Band gap
- Cs2InP2S7: 3.24 eV
- CuBi(PSe3)2: 1.2 eV